Band gap
- Sr2Ni0.8Zn0.2TeO6: 3.76 eV
- Ta4Pd3Te16: 0 eV
- CuTeCl: 1.4 eV
- Hg2GeTe4: 0.4 eV